Lithium carbonate (Li2CO3) possesses a gap of approximately 7.5 eV. For VC0.5, the gap is zero. ThPd2B2C is a metallic conductor, and has no gap. The gap of Y2C2Cl2 is 0 eV, as it is metallic. Nb2SC is a metal (E_g = 0 eV). YFe2SiC is a metallic conductor, and has no gap.